NaSnAs is a semiconductor whose bandgap is about 0.65 eV.

What is the bandgap of La3Rh4Sn13? It has none, as it is a metal.

The bandgap of Sn (white) is 0 eV, as it is metallic.

The conduction band of RbSn2Br5 lies 3.08 eV above its valence band.